Values from experiment

## Li2IrO3 (C2/m, optical conductivity onset)
Experimental results
band gap: 0.34 eV

## KI (Fm-3m, rocksalt)
Experimental results
band gap: 6.2 eV

## PbTe (Fm-3m, film, infrared optical measurement, 300 K)
Experimental results
band gap: 0.31 eV

## V2O5 (Pmmn, powder, diffuse reflectance)
Experimental results
band gap: 2.06 eV

## NaZrCuSe3 (Pnma, powder, diffuse reflectance)
Experimental results
band gap: 1.0 eV

## TiO2 (I41/amd, nanostructure, anatase, UV-Vis absorption)
Experimental results
band gap: 3.1 eV

## ZrSnS3 (Pnma, powder, optical measurement)
Experimental results
band gap: 1.16 eV

## AgGaO2 (R-3m, 3-layer polytype, powder, diffuse reflectance)
Experimental results
band gap: 2.5 eV